Ba2ScTaO6
Energy gap: 4.66 eV

TaAl
Energy gap: 0 eV

K7TaAs4
Energy gap: 1.8 eV

tantalum pentoxide (Ta2O5)
Energy gap: 4.0 eV